Reported measurements

composition	unit cell (measured)
Gd2(Zn2Ge)3 (P-62m, powder)	a = 7.594 Å, c = 4.029 Å